Tl2SnS3 is characterized by a band gap of about 1.44 eV.

Sr2GaO3CuS is a semiconductor whose band gap is about 2.43 eV.

ZnS is a wide-gap material whose band gap is approximately 3.67 eV.

The band gap in Lu2S3 amounts to about 3.18 eV.